The band gap is 1.15 eV for Sr3SbN, 0.58 eV for Ge8Sb2Te11, 0.2 eV for Bi0.3Sb1.7Te3, 2.05 eV for Cs(SbS2)2, 1.84 eV for antimony selenide bromide, 1.6 eV for Sn2SbS1.8Se0.2I3, 0.16 eV for magnesium silver antimonide (MgAgSb), 0 eV for La2Sb, 0.1 eV for InAs0.4Sb0.6 and 0.45 eV for cadmium antimonide.